It takes 1.17 eV to lift an electron across the gap of cadmium tin phosphide. For Nb5GaSn2, the gap is zero. Cs2SnI3Br3 is a semiconductor. Its gap is approximately 1.43 eV. Cu4SnS4 possesses a gap of 0.92 eV. Cs2SnP2Se6 exhibits a gap of around 2.06 eV. Tin selenide (SnSe)'s gap is around 0.9 eV.